Forbidden gap
- AgAlO2: 2.95 eV
- Ag6PS5Br: 1.95 eV
- AgCNO: 4.0 eV
- Ce(AgGe)2: 0 eV